Laboratory data

ZrZn2 (Fd-3m, at a low temperature, from the heat capacity, on a single crystal) | experimental | Sommerfeld coefficient 45 mJ/(mol K²)
CeBRh3 (Pm-3m, roughly, below 10 K, from the heat capacity, on a polycrystal) | experimental | Sommerfeld coefficient 10 mJ/(mol K²)